Eu2CuO4 is characterized by an energy gap of 1.7 eV.

EuCo2Si2 is a metal (E_g = 0 eV).